Laboratory data

According to lab measurements, CaLaGaO4 (I4/mmm) has a static permittivity of 19.5.
According to lab measurements, GaAs (F-43m, 0 K) has a static permittivity of 12.35.
In the laboratory, LiMg0.9Zn0.1PO4 (Pnma) shows a static permittivity of 6.7.
In the laboratory, Se (P3121, along c) shows a static permittivity of 12.7.
In the laboratory, Eu3Ga5O12 (Ia-3d) shows a static permittivity of 12.46.
According to lab measurements, GaCuS2 (I-42d, 5 K) has a static permittivity of 8.5.
According to lab measurements, CeNb0.6V0.4O4 (I41/a) has a static permittivity of 16.55.
According to lab measurements, AlTiTaO6 (P42/mnm, 98% dense) has a static permittivity of 28.1.
According to lab measurements, Mg2Sn0.97Ge0.03O4 (Fd-3m) has a static permittivity of 8.
In the laboratory, BaTiO3 (P4mm, in the basal plane) shows a static permittivity of 4100.
According to lab measurements, PbTe (Fm-3m, 1.6 K) has a static permittivity of 1410.
According to lab measurements, Ba0.9Ca0.1ZrO3 (Pm-3m) has a static permittivity of 53.
According to lab measurements, Al0.83Sc0.17N (P63mc, along c, 295 K) has a static permittivity of 15.1.
According to lab measurements, Tl3AsSe3 (R3m) has a static permittivity of 26.
In the laboratory, SrHfO3 (Pnma, orthorhombic perovskite, 300 K) shows a static permittivity of 26.2.
In the laboratory, YVO4 (I41/amd, polycrystal) shows a static permittivity of 11.03.
In the laboratory, SiC (P63mc, 4-layer polytype, in the basal plane) shows a static permittivity of 9.77.
In the laboratory, YVO4 (I41/amd, in the basal plane, 80 K) shows a static permittivity of 9.326.
In the laboratory, TiO2 (P42/mnm, in the basal plane, 4 K) shows a static permittivity of 114.9.
According to lab measurements, HgTe (F-43m) has a static permittivity of 20.
In the laboratory, Bi2TeO5 (Aem2, along a, 295 K) shows a static permittivity of 62.
In the laboratory, BaZr(SiO3)3 (P-6c2, polycrystal) shows a static permittivity of 7.68.
According to lab measurements, BN (P63/mmc, hexagonal layered, along c) has a static permittivity of 3.48.
According to lab measurements, BaSr4Ta4O15 (P-3m1) has a static permittivity of 31.4.